Measured properties

Task: give the experimental result for FeAs2 (Pnnm, roughly, at 298 K, for Fe).
Answer: quadrupole splitting 1.7 mm/s